The band-gap energy is 0 eV for CuTh₂ and 2.95 eV for KThCuS₃.